Experimental results

Q: What Curie temperature has been measured for Nd2NaRuO6 (P21/c, roughly, of the Nd moments, with Ru ordering antiferromagnetically at the same temperature, by neutron diffraction, on a powder, for Nd)?
A: 14 K.

Task: give the experimental result for CeCuGe (P63/mmc, by heat capacity, on a polycrystal).
Answer: Curie temperature 10 K

Q: What Curie temperature has been measured for La2MnNiO6 (P21/c, roughly, by SQUID magnetometry, on a single crystal)?
A: 288 K.

Q: What Curie temperature has been measured for AlCuEr (P-62m)?
A: 7 K.

Task: give the experimental result for GdGa (Cmcm).
Answer: Curie temperature 183 K

Task: give the experimental result for TiCo2Si (Fm-3m, by SQUID magnetometry, on a polycrystal).
Answer: Curie temperature 380 K